## Li2AlBO4 (P21/c, 293 K)
Lab-measured results
unit cell: 10.18 Å³ per atom

## SrCd2 (Imma)
Lab-measured results
unit cell: a = 5.046 Å, b = 8.008 Å, c = 8.451 Å, 28.46 Å³ per atom

## SmVO4 (I41/amd)
Lab-measured results
unit cell: a = 7.24 Å, c = 6.36 Å, 13.89 Å³ per atom

## AgH4C4N3O2 (Pca21, 294 K)
Lab-measured results
unit cell: a = 7.441 Å, b = 6.388 Å, c = 12.68 Å, 10.76 Å³ per atom

## C13H8Cl2O (C2/c)
Lab-measured results
unit cell: 11.50 Å³ per atom

## Eu4Cl6O (P63mc)
Lab-measured results
unit cell: a = 9.446 Å, c = 7.161 Å, 25.15 Å³ per atom

## TlSbF6 (R-3, powder)
Lab-measured results
unit cell: a = 7.67 Å

## Mn5SiB2 (I4/mcm, powder)
Lab-measured results
unit cell: a = 5.61 Å, c = 10.44 Å